For Ga2Se0.3Te2.7, the bandgap is around 1.15 eV. For Cu2GeS2.4Se0.6, the bandgap is 1.57 eV. Ba2As2S4.8Se0.2 is a semiconductor. Its bandgap is approximately 1.92 eV. The bandgap is 1.2 eV in CuBi(PSe3)2, against 0.9 eV in BaBiSe3. It takes 2.22 eV to lift an electron across the bandgap of Rb3AuP2Se8. The valence and conduction bands of TlSe are separated by 0.74 eV. With a bandgap of 2.64 eV, LiGaGe2Se6 is a semiconductor. What is the bandgap of TmMo6Se8? It has none, as it is a metal. What is the bandgap of GaNb4Se8? It is about 0.12 eV.